Values from experiment

Sb8(Pb3S7)3 (C2/c, powder, diffuse reflectance absorption edge) by measurement -> band gap 1.5 eV
Cd0.07Zn0.93O (P63mc, wurtzite, optical absorption, 300 K) by measurement -> band gap 3.0 eV
(Al0.17Ga0.83)2O3 (C2/m, beta, monoclinic, optical transmission) by measurement -> band gap 5.0 eV
ZnCu2SnSe4 (I-4, film) by measurement -> band gap 1.1 eV
NaF (Fm-3m) by measurement -> band gap 11.5 eV
SrTiO3 (Pm-3m, perovskite, ellipsometry) by measurement -> band gap 3.2 eV
YbVO4 (I41/amd, optical absorption) by measurement -> band gap 3.8 eV
ZnCu2GeSe4 (I-4, film) by measurement -> band gap 1.4 eV
MgO (Fm-3m, film, rocksalt, spectroscopic ellipsometry, 300 K) by measurement -> band gap 7.7 eV
TlInSe2 (I4/mcm, thermal gap from electrical transport) by measurement -> band gap 1.1 eV
TiSe2 (P-3m1, few layer, 3 layers, normal phase, 3 trilayers, ARPES lineshape fitting, 300 K) by measurement -> band gap 0.039 eV
CsI (Pm-3m, at 9 K, by three-photon spectroscopy, on a single crystal) by measurement -> band gap 6.1 eV
LaZrO2N (Pnma) by measurement -> band gap 2.8 eV
RbEuAsS3 (P21/c) by measurement -> band gap 2.0 eV
GeS (Pnma, orthorhombic layered alpha-GeS, optical absorption, 300 K) by measurement -> band gap 1.6 eV
BiRhO3 (Pnma, powder, diffuse reflectance) by measurement -> band gap 1.3 eV
RbHgSbSe3 (P21/c, powder, diffuse reflectance) by measurement -> band gap 1.7 eV